For LaPt2Si2, the band gap is zero. The band gap in MnSiN2 amounts to 3.5 eV. The conduction band of RuSi lies around 0.26 eV above its valence band. It takes about 2.0 eV to lift an electron across the band gap of SiB3.